Mo₂Re has no forbidden gap: it is a metal. NdMo₆S₈ is metallic, so its forbidden gap is 0 eV. Gd₂MoO₆ exhibits a forbidden gap of 3.28 eV. SiMo₃ has a forbidden gap of 0 eV. It is a metal.